Band gap
- Li3GaP2: 2.18 eV
- cesium lithium molybdate: 4.2 eV
- lithium metagallate (LiGaO2): 5.6 eV
- lithium metagermanate: 6.0 eV